Pb5Sb8S17 possesses a bandgap of 1.5 eV. For PbSb2S4, the bandgap is 1.13 eV. Consider lead bismuth niobate (PbBi2Nb2O9), which has a bandgap of 2.88 eV. What is the bandgap of Zr3Pb? It has none, as it is a metal. Lead hexaferrite's bandgap is approximately 2.3 eV. It takes approximately 2.27 eV to lift an electron across the bandgap of manganese phosphorus triselenide (MnPSe3).